Gap
- SrP₂: 1.3 eV
- strontium (Sr): 0 eV
- SrPd₂Bi₂: 0 eV
- Sr₃AlSb₃: 0.7 eV